Measured properties

As measured, LaOs4Sb12 (Im-3, at 4.2 K, by nuclear quadrupole resonance, on a powder, for Sb) is found to have a field gradient asymmetry of 0.45. V2O5 (Pmmn, by nuclear magnetic resonance, on a single crystal, for V) was studied experimentally, and its field gradient asymmetry equals 0.04. BaSO4 (Pnma, by solid-state NMR, for S) was studied experimentally, and its field gradient asymmetry equals 0.68. LiFePO4 (Pnma, at 4.2 K, by Mössbauer spectroscopy, on a powder, for Fe) was studied experimentally, and its field gradient asymmetry equals 0.77. As measured, BaCO3 (Pnma, by nuclear magnetic resonance, for Ba) is found to have a field gradient asymmetry of 0.33. As measured, RbVO3 (Pbcm, by nuclear magnetic resonance, on a single crystal, for Rb) is found to have a field gradient asymmetry of 0.748. As measured, LaNbO4 (C2/c, by nuclear magnetic resonance, on a powder, for La) is found to have a field gradient asymmetry of 0.44. As measured, K2SO4 (Pnma, by solid-state NMR, for S) is found to have a field gradient asymmetry of 0.42.